Table 1. Energy gap of some solids
Material	$E_g$ (eV)
CePtSi₃	0
platinum manganese	0
Al₂Pt	0
UPt₃	0